{"formula": "AgInTe2 (I-42d)", "source": "experimental", "band gap [eV]": 1.04}
{"formula": "Si0.068Ge0.916Sn0.016 (Fd-3m, diamond-type random alloy, photoluminescence, 293 K)", "source": "experimental", "band gap [eV]": 0.71}
{"formula": "AgSbSe2 (Fm-3m, spectroscopic ellipsometry)", "source": "experimental", "band gap [eV]": 0.32}
{"formula": "Ca2BN2Cl (Pnma, powder, diffuse reflectance)", "source": "experimental", "band gap [eV]": 3.99}
{"formula": "Bi2O3 (P-421c, film, tetragonal beta-Bi2O3, UV-Vis transmittance)", "source": "experimental", "band gap [eV]": 2.75}
{"formula": "BiOCl (P4/nmm, powder, tetragonal, UV/Vis diffuse reflectance)", "source": "experimental", "band gap [eV]": 3.25}
{"formula": "CaTi4(CuO4)3 (Im-3, powder, optical absorption at room temperature)", "source": "experimental", "band gap [eV]": 1.6}
{"formula": "BiOBr (P4/nmm, nanostructure, tetragonal layered (matlockite type), UV-vis diffuse reflectance)", "source": "experimental", "band gap [eV]": 2.8}
{"formula": "Ag2CrO4 (Pnma, powder, orthorhombic, UV-vis diffuse reflectance, 300 K)", "source": "experimental", "band gap [eV]": 1.69}
{"formula": "KTi2BiO6 (P4mm, optical)", "source": "experimental", "band gap [eV]": 3.31}
{"formula": "Ga2O3 (C2/m, film, reflection electron energy loss spectroscopy)", "source": "experimental", "band gap [eV]": 4.51}
{"formula": "TiO2 (I41/amd, nanostructure, UV-visible absorption)", "source": "experimental", "band gap [eV]": 3.37}